BiOBr0.125I0.875 has a 1.75 eV band gap.

For NbO₂, the band gap is around 0.88 eV.

NaBi(WO₄)₂ has a band gap of around 3.47 eV.

Take the band gap of CrO₃ to be approximately 2.0 eV.